Sb₂Se₃ exhibits an energy gap of 1.2 eV.

Ca6As1.01Sb0.99N2 exhibits an energy gap of approximately 1.5 eV.

PbSb₂S₄ has a wider energy gap (1.13 eV) than Ba₂Mn₂Sb₂O (0.59 eV).

SbO₂ is characterized by an energy gap of approximately 3.26 eV.

The energy gap in SbTaO₄ amounts to 3.7 eV.

Consider Bi0.3Sb1.7Te3, which has an energy gap of around 0.2 eV.

Sb2Se1.5Te1.5 is a narrow-gap material whose energy gap is 0.09 eV.

Consider Sr₂Sb₂S₃O₂, which has an energy gap of around 2.44 eV.

La₄Sb₃ is a metallic conductor, and has no energy gap.